## Bi2Pd (I4/mmm, tetragonal beta phase, calorimetric)
Lab-measured results
Debye temperature: 138 K

## Mo4Ga20.38S0.62 (I4/m, tetragonal Mo4Ga21 type, calorimetric)
Lab-measured results
Debye temperature: 294 K

## Mg2.99Y0.01Sb1.5Bi0.5 (P-3m1, 96% dense, elastic)
Lab-measured results
Debye temperature: 201 K

## Dy (P63/mmc, from the elastic constants, on a single crystal)
Lab-measured results
Debye temperature: 190 K

## BaMn2Bi2 (I4/mmm, ThCr2Si2-type tetragonal, calorimetric)
Lab-measured results
Debye temperature: 165 K

## Gd2O3 (C2/m, polycrystal, elastic)
Lab-measured results
Debye temperature: 362 K

## La2C3 (I-43d, cubic Pu2C3 type, calorimetric)
Lab-measured results
Debye temperature: 349 K

## Pr(Sb3Ru)4 (Im-3, calorimetric)
Lab-measured results
Debye temperature: 231 K

## SrTiO3 (Pm-3m, from heat capacity below 9 K, on a single crystal)
Lab-measured results
Debye temperature: 515 K

## Sc (P63/mmc, calorimetric)
Lab-measured results
Debye temperature: 346.1 K

## La3HfSb5 (P63/mcm, calorimetric)
Lab-measured results
Debye temperature: 232 K

## IrSi3 (P63mc, calorimetric)
Lab-measured results
Debye temperature: 516 K